| Crystal | E_g (eV) |
|---|---|
| Tl2Pt3 | 0 |
| thallium thiogallate | 2.45 |
| TlHgCl3 | 2.74 |
| CaTl3 | 0 |
| HgTlS2 | 1.28 |
| Tl2HgGeSe4 | 1.28 |
| Tl6SI4 | 2.04 |
| CdTl2SnSe4 | 1.39 |
| LaTmS3 | 1.6 |
| thulium | 0 |